CdSc2S4 possesses a band gap of around 2.3 eV.

Cu2CdSnSe4 (E_g = 0.94 eV) is a semiconductor.

CdCr2Se4 is characterized by a band gap of approximately 1.3 eV.

The accepted value for the band gap of CdGa2Se4 is approximately 2.43 eV.

Zn0.11Cd0.89Se has a band gap of 1.82 eV.

For Eu(CdSb)2, the band gap is 0.52 eV.

Cd0.908Zn0.092Te is characterized by a band gap of 1.56 eV.

Consider CdI2, which has a band gap of around 3.5 eV.

E_g(Cu2CdSiS4) = 2.45 eV.

CaS is a wide-gap material whose band gap is 4.4 eV.